Ga0.90In0.10Se has a bandgap of 1.92 eV.

How wide is the bandgap in TaAgSe2O7? It's around 3.55 eV.

For copper selenite (CuSeO3), Eg = 3.9 eV.

Consider LiGaGe2Se6, which has a bandgap of 2.64 eV.